The band gap is 2.36 eV for cesium antimony bromide, 0.82 eV for NaSb, 1.5 eV for copper antimony disulphide, 0 eV for lanthanum chromium triantimonide (LaCrSb3), 0.45 eV for cadmium monoantimonide (CdSb) and 0.23 eV for ScPdSb.